What is the gap of Al2Pt? It has none, as it is a metal. It takes around 3.65 eV to lift an electron across the gap of Li5AlSe4. Aluminum phosphide exhibits a gap of 2.45 eV. Al2O3 (sapphire) (E_g = 9.0 eV) is an insulator. How wide is the gap in Al2(FeSi)3? It's 0.18 eV. Aluminum nitride is an insulator with a gap of 6.2 eV. ThNi2Al3 is a metallic conductor, and has no gap. How wide is the gap in CuGa0.3Al0.7O2? It's 2.1 eV. Aluminum (Al) has a gap of 0 eV. It is a metal. Lanthanum aluminum germanide is a metal (E_g = 0 eV).